CsNiI3 has a 1.47 eV band gap. NiSc2 is a metal (Eg = 0 eV). CeNiAsO is a metal, with no band gap. CdCNi3 has no band gap: it is a metal. The band gap of Sr2Ni0.8Zn0.2TeO6 is around 3.76 eV. U3Ni3Sn4 is metallic, so its band gap is 0 eV. Sn0.97Ni0.03O2 exhibits a band gap of approximately 3.76 eV. CeNi2Sn2 is a metallic conductor, and has no band gap. CeNi2B2C is a metallic conductor, and has no band gap. CeNi is metallic, so its band gap is 0 eV.